Measured properties

Nb2P0.2As0.8C (P63/mmc, 293 K) by measurement -> unit cell a = 3.313 Å, c = 11.859 Å
BaFe12O19 (P63/mmc) by measurement -> unit cell a = 5.865 Å, c = 23.099 Å, 10.75 Å³ per atom
AlAsO4 (P3121) by measurement -> unit cell a = 5.028 Å, c = 11.228 Å, 13.66 Å³ per atom
Bi4Br2O5 (P21) by measurement -> unit cell 19.79 Å³ per atom
NaBiF6 (R-3, powder) by measurement -> unit cell a = 5.468 Å, c = 15.16 Å
CuC6O10N2H4 (C2/c, 293 K) by measurement -> unit cell 10.21 Å³ per atom
Mo0.768Ti0.032B2 (P6/mmm) by measurement -> unit cell a = 3.042 Å, c = 3.15 Å
Ba3GeO (Pnma, ceramic, orthorhombic inverse perovskite, 300 K) by measurement -> unit cell a = 7.592 Å, b = 10.732 Å, c = 7.559 Å
BPO4 (I-4, tetragonal, ordered low-cristobalite superstructure, 293 K) by measurement -> unit cell a = 4.338 Å, c = 6.651 Å
La4Ni3O10 (P21/c, powder, monoclinic trilayer Ruddlesden-Popper, P21/a setting, 300 K) by measurement -> unit cell a = 5.416 Å, b = 5.468 Å, c = 14.228 Å
Ta2MnO6 (Pbcn) by measurement -> unit cell a = 14.422 Å, b = 5.751 Å, c = 5.082 Å, 11.71 Å³ per atom
OsOF5 (Pnma) by measurement -> unit cell a = 9.54 Å, b = 8.669 Å, c = 5.019 Å, 14.82 Å³ per atom
LiNa2(NH2)3 (P42/m, powder) by measurement -> unit cell a = 6.283 Å, c = 11.147 Å
TiI0.917N (Pmmn) by measurement -> unit cell a = 3.516 Å
ScPd2Ga (Fm-3m, polycrystal) by measurement -> unit cell a = 6.331 Å
C10H7NOS2 (P21/c, 120 K) by measurement -> unit cell a = 11.729 Å
CuAsS (Pna21) by measurement -> unit cell a = 11.35 Å, b = 5.456 Å, c = 3.749 Å, 19.35 Å³ per atom
Ni3In7 (Im-3m, 295 K) by measurement -> unit cell a = 9.188 Å
LaTi0.25Ni0.75O3 (Pnma) by measurement -> unit cell b = 7.81 Å
ScH11Br2O6 (P-1, 293 K) by measurement -> unit cell 11.71 Å³ per atom
C8H8INO4S (P-1, 296 K) by measurement -> unit cell 11.80 Å³ per atom
SrCu0.975Co0.025O2 (Cmcm) by measurement -> unit cell a = 3.574 Å, b = 16.335 Å, c = 3.91 Å
Ag (Fm-3m) by measurement -> unit cell a = 4.089 Å
KB3H8 (P21/m, powder, 221 K) by measurement -> unit cell a = 5.573 Å, b = 8.128 Å, c = 5.323 Å
HfSe2 (P-3m1, powder) by measurement -> unit cell a = 3.742 Å, c = 6.153 Å
MgH6S4O16 (P21/c) by measurement -> unit cell 11.04 Å³ per atom
Li5Ca7Sn11 (Cmcm, 293 K) by measurement -> unit cell a = 4.667 Å, b = 17.059 Å, c = 31.619 Å, 27.36 Å³ per atom
Sb2.98As1.02 (R-3m) by measurement -> unit cell a = 4.162 Å, c = 11.122 Å
TaIrTe4 (Pmn21) by measurement -> unit cell a = 3.8 Å, b = 12.47 Å, c = 13.24 Å
C2H3O (P-1, 296 K) by measurement -> unit cell 8.83 Å³ per atom
Cs2CuClBr3 (Pnma) by measurement -> unit cell a = 10.115 Å, b = 7.868 Å, c = 12.818 Å
KNaH12CO9 (P21/c, 293 K) by measurement -> unit cell 9.81 Å³ per atom